CsGdZnS₃ possesses a band gap of approximately 3.7 eV. With a band gap of 1.28 eV, Ba₃Zr₂S₇ is a semiconductor. GdScS₃ is a semiconductor with a band gap of 2.1 eV. CeTmS₃ is a semiconductor. Its band gap is 1.3 eV. TaSSe is a metallic conductor, and has no band gap. The conduction band of Sc₂S₃ lies about 2.8 eV above its valence band.